Experimental results

Researchers measured Rb2PbCl6 (Fm-3m) and found that its unit cell is a = 10.195 Å.
When KC3O2NH (Pnma, 293 K) is measured, the unit cell is a = 6.814 Å, b = 18.127 Å, c = 6.34 Å, 12.24 Å³ per atom.
Researchers measured Eu2SiS4 (P21/m, 100 K) and found that its unit cell is a = 6.524 Å, b = 6.591 Å, c = 8.205 Å.
Researchers measured P4S9 (Ia-3) and found that its unit cell is a = 17.6 Å, 26.21 Å³ per atom.
Researchers measured Rb2Sn2O3 (R-3m) and found that its unit cell is a = 6.086 Å, c = 15.101 Å, 23.07 Å³ per atom.
When NbSiIr (Pnma) is measured, the unit cell is a = 6.413 Å, b = 3.795 Å, c = 7.277 Å, 14.76 Å³ per atom.
When C4H5O5N3 (P21/c, 120 K) is measured, the unit cell is 9.19 Å³ per atom.
Researchers measured BaSi6N8O (Imm2) and found that its unit cell is a = 8.105 Å, b = 9.678 Å, c = 4.837 Å.
When Na2In2Sb3 (P21/c) is measured, the unit cell is 30.69 Å³ per atom.
Researchers measured Ge2Sb2Te5 (Fm-3m) and found that its unit cell is a = 6.02 Å.
Researchers measured SO3 (P21/c) and found that its unit cell is 13.78 Å³ per atom.
When Al2SiO5 (Pnma, sillimanite, Pbnm setting, 298 K) is measured, the unit cell is a = 7.488 Å, b = 7.681 Å.
Researchers measured Al1.998Fe0.002SiO5 (Pnma) and found that its unit cell is a = 7.665 Å.
Researchers measured Co2Ti0.8V0.2Sn (Fm-3m) and found that its unit cell is a = 6.051 Å.
When C16H16CdO10S (C2, 295 K) is measured, the unit cell is 10.08 Å³ per atom.
Researchers measured Nb3Si (P42/n) and found that its unit cell is a = 10.224 Å, c = 5.189 Å, 16.95 Å³ per atom.